The accepted value for the bandgap of Ga2Se0.6Te2.4 is about 1.2 eV. GaNb4S8's bandgap is around 0.13 eV. For CuGaSnSe4, the bandgap is 1.42 eV. Take the bandgap of In0.821Ga0.179As to be about 0.54 eV. Nb5Ga3 has no bandgap: it is a metal. Gallium monophosphide is a semiconductor whose bandgap is 2.26 eV.